With a band gap of 3.82 eV, SrLa₄Ti₄O₁₅ is a wide-gap material. Bi₁₂TiO₂₀ is known to have a band gap of about 3.1 eV. Barium titanium trisulfide is characterized by a band gap of 0.3 eV. Ti0.625Mo0.375 has no band gap: it is a metal. Sm₂Ti₂S₂O₅ (Eg = 2.0 eV) is a semiconductor. Zr0.2Ti0.8S3 has a band gap of 1.19 eV.